Band gap
- Ba3In2Ag2Se2O5: 1.44 eV
- AgBi2: 0 eV
- RbZnAgS2: 2.05 eV
- PrAg2In: 0 eV
- AgF2: 2.2 eV
- Ag3AsS3: 2.0 eV
- AgGaSnSe4: 1.7 eV
- CsAgCl2: 4.17 eV
- Ag8GeTe6: 0.43 eV
- Ag2Te: 0.06 eV